Laboratory data

SiO2 (P3221): Ground-state spin quantum number S of the centre assigned to Fe4+ (3d4, high spin, no charge compensator) on the tetrahedral Si site of alpha-quartz, from ESR of trace iron in amethyst; S = 2 means four unpaired electrons, a spin moment of about 4 muB per Fe by measurement -> value 2 hbar